Eg(Ga2.5As1.5Se1.5) = 1.6 eV.

The gap of Ni₃Se₄ is 0 eV, as it is metallic.

K(NiSe)₂ has no gap: it is a metal.

Ba₃Sc₂Cu₂Se₂O₅ is a wide-gap material with a gap of approximately 3.09 eV.

NaInS1.5Se0.5 (Eg = 2.89 eV) is a semiconductor.

GaSe0.7Te0.3 (Eg = 1.79 eV) is a semiconductor.